Measurements on Ti4AlN3 (P63/mmc, powder) yield a bulk modulus of 216 GPa. By experiment, one obtains for ZnSb (Pbca, roughly, at 300 K, from ultrasonic elastic constants) a bulk modulus of 55 GPa. Measurements on YbB12 (Fm-3m, 0 K) yield a bulk modulus of 202 GPa. By experiment, one obtains for CrSBr (Pmmn, with a fitted pressure derivative of 12.6, at room temperature, by x-ray diffraction under pressure, on a powder) a bulk modulus of 17 GPa. By experiment, one obtains for Pd3Fe (Pm-3m, powder, atomically ordered cubic (Cu3Au type)) a bulk modulus of 183 GPa. Measurements on PuSe (Fm-3m) yield a bulk modulus of 98 GPa. Measurements on Nb (Im-3m) yield a bulk modulus of 170 GPa. By experiment, one obtains for In2Se3 (P61, powder) a bulk modulus of 28 GPa. Measurements on Tl2O3 (Ia-3, powder, cubic bixbyite-type, 300 K) yield a bulk modulus of 156 GPa. Measurements on Si3N4 (P63/m) yield a bulk modulus of 270 GPa. By experiment, one obtains for HgSe0.7S0.3 (F-43m, zinc blende) a bulk modulus of 58 GPa. By experiment, one obtains for Re7B3 (P63mc) a bulk modulus of 391 GPa. By experiment, one obtains for CaF2 (Fm-3m) a bulk modulus of 84 GPa. By experiment, one obtains for CaMg(CO3)2 (R-3, dolomite, ordered) a bulk modulus of 95 GPa. Measurements on Rb2TeBr6 (Fm-3m, powder) yield a bulk modulus of 15 GPa. Measurements on MnCO3 (R-3c) yield a bulk modulus of 108 GPa. Measurements on TiH2 (I4/mmm, powder) yield a bulk modulus of 142 GPa. By experiment, one obtains for Ti4Co2O (Fd-3m, powder, 295 K) a bulk modulus of 192 GPa. By experiment, one obtains for RbBr (Fm-3m, 295 K) a bulk modulus of 14 GPa. Measurements on Sc2O3 (Ia-3) yield a bulk modulus of 198 GPa. By experiment, one obtains for GdAl2 (Fd-3m) a bulk modulus of 75 GPa. Measurements on Lu2O3 (Ia-3, powder) yield a bulk modulus of 161 GPa. By experiment, one obtains for GaSe (P-6m2) a bulk modulus of 36 GPa. Measurements on IrRu2 (P63/mmc) yield a bulk modulus of 316 GPa.